Measured properties

As measured, Co2Ti0.4V0.6Sn (Fm-3m) is found to have a unit cell of a = 6.034 Å.
GdMn2Si2 (I4/mmm, powder) was studied experimentally, and its unit cell equals a = 3.948 Å, c = 10.468 Å.
As measured, Ba1.012Ca0.988C2O6 (R-3m) is found to have a unit cell of a = 5.08 Å.
KPrSe2 (R-3m, 300 K) was studied experimentally, and its unit cell equals c = 22.752 Å.
As measured, SiAs2 (Pa-3) is found to have a unit cell of a = 6.023 Å, 18.21 Å³ per atom.
As measured, Rb2Ga2Ge3O10 (C2) is found to have a unit cell of 16.12 Å³ per atom.
AsI3 (R-3, powder, rhombohedral molecular, hexagonal setting, 300 K) was studied experimentally, and its unit cell equals a = 7.208 Å, c = 21.415 Å.
BaCN2 (R-3c, powder, rhombohedral, hexagonal setting) was studied experimentally, and its unit cell equals a = 15.282 Å, c = 7.013 Å.
As measured, La0.94Sr0.06GaO3 (Pnma) is found to have a unit cell of c = 5.527 Å.
Sr3MnRuO7 (I4/mmm) was studied experimentally, and its unit cell equals a = 3.905 Å, c = 20.127 Å.
As measured, RbBiF6 (R-3, powder) is found to have a unit cell of a = 7.71 Å, c = 7.89 Å.
Sr2LiLaTi4O12 (Pm-3m) was studied experimentally, and its unit cell equals a = 3.893 Å.